K6Sb12O18(SbS3)2 is characterized by a band gap of approximately 2.25 eV.

For PdSb, the band gap is zero.

Na2KSb's band gap is 1.0 eV.

HoNi0.92Sb is characterized by a band gap of 0.15 eV.

The valence and conduction bands of GaSb are separated by 0.7 eV.

The accepted value for the band gap of Bi1.1Sb0.9Te2S is 0.36 eV.